| Crystal | Eg (eV) |
|---|---|
| ThBe13 | 0 |
| CrBe12 | 0 |
| OsBe2 | 0 |
| Cs3Bi | 0.5 |
| Na3BiO4 | 2.61 |
| Cs3Bi2Br6.75Cl2.25 | 2.67 |
| Bi12GeO20 | 3.25 |
| AgBiSe2 | 0.6 |
| Ag2BiO3 | 1.25 |
| Cs1.96K0.04AgBiBr6 | 1.75 |